The band gap of CaRbFe₄As₄ is 0 eV, as it is metallic.

Ba2As2S4.8Se0.2 ($E_g$ = 1.92 eV) is a semiconductor.

The band gap of SrRu₂As₂ is 0 eV, as it is metallic.

AsPd₂ has no band gap: it is a metal.

Aluminum arsenide has a band gap of about 2.16 eV.

As0.7P0.3 is a narrow-gap material. Its band gap is 0.28 eV.

With a band gap of approximately 2.1 eV, arsenic(III) selenide is a semiconductor.

OsAs₂ is characterized by a band gap of 0.9 eV.

Germanium arsenide (GeAs) is characterized by a band gap of around 0.8 eV.

IrSi₃As₃ possesses a band gap of 1.2 eV.